It takes around 0.05 eV to lift an electron across the bandgap of LaPdBi. Pd₁₆S₇ is metallic, so its bandgap is 0 eV. PdTe is metallic, so its bandgap is 0 eV. V₃Pd is a metallic conductor, and has no bandgap. Pd₅Te has no bandgap: it is a metal. CaPd₂Ge₂ has no bandgap: it is a metal. CuPd is a metal (E_g = 0 eV). PdRhO₂ is a metallic conductor, and has no bandgap. Pd₁₇Se₁₅ is a metal (E_g = 0 eV). For La₃Pd₄Ge₄, the bandgap is zero.